Values from experiment

compound, source, value [wt.% V]
"TiCr2 (Fd-3m, polycrystal): Approximate solubility limit of V in cubic C15 TiCr2 at 1000 C, in equilibrium with the bcc Ti-Cr-V solid solution; the dissolved V mainly replaces Cr, not Ti", measured, 10